Ti0.997V0.003O2
Band-gap energy: 3.16 eV

zirconium titanate (ZrTiO₄)
Band-gap energy: 3.65 eV

lanthanum titanium trioxide
Band-gap energy: 0.2 eV

MgTi(NiSb)₂
Band-gap energy: 0.22 eV

titanium (Ti)
Band-gap energy: 0 eV

Ti0.995Cu0.005O2
Band-gap energy: 3.17 eV

pentatitanium trisilicide
Band-gap energy: 0 eV

Sr2Ti0.6Mn0.4O4
Band-gap energy: 1.8 eV

Tb₄Ti(SeO)₄
Band-gap energy: 0.33 eV

calcium titanate
Band-gap energy: 3.5 eV